The gap in As amounts to around 0.3 eV. For NdOs₄As₁₂, the gap is zero. What is the gap of VAs? It has none, as it is a metal. What is the gap of Zn₃As₂? It is approximately 0.93 eV.